For Bi₂ZnOB₂O₆, the band gap is 3.03 eV. For ZnSc2S2.8Se1.2, Eg = 1.83 eV. The band gap of ZnSe0.91Te0.09 is around 2.42 eV. With a band gap of 3.7 eV, Zn₂PN₃ is a wide-gap material. For zinc diarsenide (ZnAs₂), the band gap is approximately 0.92 eV. The conduction band of zinc germanate (Zn₂GeO₄) lies 4.68 eV above its valence band.